$E_g$(Rb2ZrCl4Br2) = 3.78 eV.

Hg3AsSe4Br is a semiconductor with a band gap of 2.1 eV.

CsPbBr2.7Cl0.3 exhibits a band gap of 2.36 eV.

LaBr3 ($E_g$ = 5.3 eV) is an insulator.